Y₃Ru₄Ge₁₃ is a metal, with no band gap. The band gap of GdMo₆S₈ is 0 eV, as it is metallic. What is the band gap of GdTe? It has none, as it is a metal. GdRh₃C has no band gap: it is a metal.